| Crystal | $E_g$ (eV) |
|---|---|
| Si2Al4O4N4 | 5.0 |
| La3Pd4Si4 | 0 |
| FeSi4P4 | 1.18 |
| Rh3Si5Y2 | 0 |